Measured properties

- NiI2 (R-3m, nanostructure, 1 layer): Ordering temperature of the helical antiferromagnetic (multiferroic) phase, TN2, in monolayer NiI2, lowered from 59 K in the bulk: value (measured) 28 K
- CoSO4 (Cmcm, powder): Néel temperature of α-CoSO4 (Cmcm): the lambda peak in the heat capacity, attributed to antiferromagnetic ordering of the Co spins on cooling from the paramagnetic state: value (measured) 10.59 K
- La2Fe2S2O3 (I4/mmm, powder): Néel temperature, below which the Fe moments have long-range antiferromagnetic order with k = (1/2,0,1/2) and a 2D-Ising-like onset: value (measured) 107.2 K
- MnTe (P63/mmc, 11 K): Exchange integral J2/kB between second-nearest Mn neighbours (within one Mn plane) in antiferromagnetic MnTe, from a Heisenberg fit to measured spin waves; positive favours parallel spins: value (measured) 0.67 K
- BaO (Fm-3m): Activation energy divided by Boltzmann's constant (about 2.8 eV) for diffusion into BaO of the blue colouration from excess metal, attributed to oxygen vacancies: D = 2500 exp(-32500/T) between 800 and 1300 degC: value (measured) 32500 K
- Ni (Fm-3m): Chemical order-disorder temperature of Ni with 50 at.% Pt: disordered fcc solid solution above it, tetragonal L1_0 order below it (the more accurate of two reported measurements): value (measured) 918 K
- Cr2Te3 (P-31c, film): Approximate ferromagnetic Curie temperature of few-nm (0001) Cr2Te3 films under -0.50% to -0.79% biaxial in-plane strain (negative is compressive), essentially unchanged from the bulk value of 180 K: value (measured) 180 K
- Ru (P63/mmc, film): Superconducting transition temperature of a Ru/Ir superlattice with a period (one Ru plus one Ir layer) of 62 angstrom; the Ru and Ir layers are not stated to be equally thick: value (measured) 0.15 K
- SnO2 (P42/mnm): Critical temperature of the miscibility gap of rutile Sn1-xTixO2, at the critical composition x = 0.47, below which the solid solution unmixes into Sn-rich and Ti-rich rutile phases: value (measured) 1703 K
- CrGeTe3 (R-3, film, 1 layer): Ferromagnetic Curie temperature of a one-layer sheet at zero field (approximate, perpendicular easy axis), against about 65 K in the bulk: value (measured) 10 K
- Mn3NiN (Pm-3m, film, 50 nm): Néel temperature (non-collinear antiferromagnetic order) of a (001) film shortened along [001] to c = 3.865 A by biaxial in-plane tension (+0.16%, inferred from c). The unstrained target has a = 3.8805 A and T_N = 235 K: value (measured) 250 K
- TiSe2 (P-3m1, 6-layer polytype, film, 3 layers): Approximate ordering temperature of the bulk-like (2x2x2) charge density wave in three-layer TiSe2; the same within error for three to six layers and for the bulk, and below the single layer's 232 K: value (measured) 205 K
- Mn3Ga (P63/mmc, polycrystal): Curie temperature (paramagnetic to ferromagnetic on cooling) of hexagonal Mn2.9Ga with Fe replacing 40% of the Mn (not Ga); the Fe-free crystal is antiferromagnetic: value (measured) 230 K
- Mn3Sn (P63/mmc, film): Néel temperature (anti-chiral antiferromagnetic order) reached when Ga replaces Sn in Mn3Sn1-xGax films: it rises systematically with Ga, from about 420 K without Ga to about 500 K. The series spans x = 0 to 1; the x at which 500 K is reached is not stated: value (measured) 500 K
- Mn2AlB2 (Cmmm): Néel temperature: antiferromagnetic order, with spins along b, sets in on cooling below this temperature: value (measured) 315 K
- MgB2 (P6/mmm, polycrystal, 30% dense): Superconducting transition temperature (zero resistance) of undoped MgB2, the reference for a series with Cu in place of Mg: value (measured) 39.4 K
- FeSi (P213, polycrystal): Helimagnetic ordering temperature (helix period about 79 nm) of B20 FeSi with 50% of the Fe replaced by Rh, Fe0.5Rh0.5Si, from zero-field small-angle neutron scattering (±5 K): value (measured) 70 K
- SrFeO3 (Pm-3m, film): Paramagnetic-to-helimagnetic ordering temperature of (001) epitaxial films; it stays at about 120 K, the authors' bulk value, for biaxial strains in the (001) plane of -1.6% (compressive), +0.4% and +1.4% (tensile): value (measured) 120 K
- CrGaCo2 (Fm-3m, polycrystal): Ferromagnetic Curie temperature of undoped L21 Co2CrGa, the x = 0 reference of the Co2(Cr1-xFex)Ga series: value (measured) 495 K
- Ti (P63/mmc): Temperature of the structural transition of Ti from hcp (alpha, stable below) to bcc (beta, stable above) at ambient pressure, on warming, extrapolated to zero rate (the reverse transition on cooling is at 1160 K): value (measured) 1168 K
- GaFeCo2 (Fm-3m): L21-to-B2 chemical order-disorder transition temperature of Co2(Fe,Cr)Ga, almost constant (within ±13 K) as Cr replaces Fe over the whole range from Co2FeGa to Co2CrGa: value (measured) 1082 K
- GeTe (R3m, polycrystal): Approximate temperature of the rhombohedral (R3m, polar) to cubic (Fm-3m) structural transition of GeTe with 1% of the Ge replaced by Mo (Ge0.99Mo0.01Te), on heating; lower than in undoped GeTe: value (measured) 630 K
- LaCrO3 (Pnma, powder): Néel temperature (canted G-type antiferromagnetic order of Cr) of LaCrO3-xNx with x = 0.11 N in place of O, down from 293 K at x = 0: value (measured) 285 K
- Ba(AsRu)2 (I4/mmm): Antiferromagnetic (spin-density-wave) ordering temperature of Ba(Fe0.85Ru0.15)2As2, with 85% of the Ru replaced by Fe (137 K in BaFe2As2): value (measured) 88 K